With a forbidden gap of approximately 3.54 eV, Li4SnS4 is a wide-gap material. Li2BaGeS4 possesses a forbidden gap of 3.66 eV. Going from Zr0.8Ti0.2S3 to As4S4, the forbidden gap rises from 1.65 eV to 2.5 eV. The accepted value for the forbidden gap of ZnLu2S4 is approximately 3.7 eV. The accepted value for the forbidden gap of KBiP2S6 is about 2.3 eV.